cadmium metastannate
Bandgap: 3.0 eV

lanthanum orthophosphate
Bandgap: 8.7 eV

BiOBr0.125I0.875
Bandgap: 1.75 eV

Bi₄O₇
Bandgap: 1.82 eV

niobium pentoxide (Nb₂O₅)
Bandgap: 3.4 eV

strontium magnesium disilicate (Sr₂MgSi₂O₇)
Bandgap: 7.0 eV

RbCdCO₃F
Bandgap: 5.35 eV

Li₂ZrTeO₆
Bandgap: 4.06 eV

AgIn0.95Sn0.05O2
Bandgap: 2.05 eV

magnesium ditantalate (MgTa₂O₆)
Bandgap: 4.28 eV